Band-gap energy
- Rb1.56Ni0.78Ti7.22O16: 2.45 eV
- TiSnO₃: 1.82 eV
- Ti₃Se₄: 0 eV
- BaTi₂O₅: 3.4 eV